## C6H4BrNO (P21/c, 290 K)
Experimental results
unit cell: c = 6.91 Å

## H4C5SNClO3 (P21/c, 293 K)
Experimental results
unit cell: 11.1 Å³ per atom

## NaErO2 (R-3m)
Experimental results
unit cell: a = 3.38 Å, c = 16.59 Å, 13.7 Å³ per atom

## NaLiCO3 (P-6m2)
Experimental results
unit cell: a = 8.22 Å, c = 3.27 Å, 10.6 Å³ per atom

## C16H6F4N2O2 (P21/c, 100 K)
Experimental results
unit cell: a = 12.71 Å, b = 4.63 Å, c = 11.6 Å

## C17H8 (P21/c, 100 K)
Experimental results
unit cell: 9.2 Å³ per atom

## LaSb2 (Cmce, powder, 300 K)
Experimental results
unit cell: a = 6.33 Å, b = 6.21 Å, c = 18.55 Å

## Cu1.5CdIn1.5Se4 (F-43m)
Experimental results
unit cell: a = 5.87 Å

## Cr2NiO4 (Fd-3m)
Experimental results
unit cell: a = 8.3 Å, 10.2 Å³ per atom

## Er2CuB4O10 (P21/c)
Experimental results
unit cell: 8.9 Å³ per atom

## Y5Si3 (P63/mcm, polycrystal)
Experimental results
unit cell: a = 8.41 Å, c = 6.34 Å

## C14H4F6N4 (C2/c, 100 K)
Experimental results
unit cell: a = 14.23 Å, b = 9.39 Å, c = 19.2 Å

## PbSe2 (I4/mcm, powder)
Experimental results
unit cell: a = 6.43 Å, c = 7.7 Å

## U2Ta6O19 (P63/mcm)
Experimental results
unit cell: a = 6.27 Å, c = 19.86 Å, 12.5 Å³ per atom

## Sr2MnWO6 (P21/c, powder, 295 K)
Experimental results
unit cell: b = 5.68 Å

## CuHOF (P21/c)
Experimental results
unit cell: 9.9 Å³ per atom

## Mn0.85Fe0.15NiGe (P63/mmc)
Experimental results
unit cell: a = 4.07 Å, c = 5.33 Å

## NaUO4 (R-3m)
Experimental results
unit cell: a = 3.95 Å, c = 17.66 Å, 13.3 Å³ per atom

## FeCoPO5 (Pnma)
Experimental results
unit cell: a = 7.25 Å, b = 6.45 Å, c = 7.46 Å, 10.9 Å³ per atom

## BaCO3 (Pnma)
Experimental results
unit cell: a = 6.43 Å, b = 5.32 Å, c = 8.89 Å, 15.2 Å³ per atom

## PNO (P3221)
Experimental results
unit cell: a = 4.76 Å, c = 5.25 Å

## K3Sb2N2O6F7 (C2/m)
Experimental results
unit cell: 15.3 Å³ per atom

## Eu0.850Ba0.150O (Fm-3m)
Experimental results
unit cell: a = 5.2 Å

## Ba0.95Cs0.05Fe2Se3 (Pnma, 300 K)
Experimental results
unit cell: a = 11.86 Å, b = 5.47 Å, c = 9.18 Å